BaZr0.9999Bi0.0001O3
Band gap: 4.9 eV

Lu2NiMnO6
Band gap: 1.56 eV

Y2O3
Band gap: 5.6 eV

BaV2SeO8
Band gap: 2.13 eV

Ca3SiO
Band gap: 0.87 eV

UO3
Band gap: 2.3 eV